Ag2Mo3Te3O16 exhibits a band gap of around 2.85 eV.

The band gap in La2MoO6 amounts to around 3.65 eV.

Ba2Mo15Se19 is a metallic conductor, and has no band gap.

MoBe12 is a metal, with no band gap.

Sr2MgMoO6 is a semiconductor. Its band gap is approximately 2.7 eV.

The band gap of Mo3Ru is 0 eV, as it is metallic.

MoN is metallic, so its band gap is 0 eV.

Consider AgLu(MoO4)2, which has a band gap of 3.08 eV.

PrMo6Se8 has no band gap: it is a metal.

The band gap in K0.3MoO3 amounts to 0.15 eV.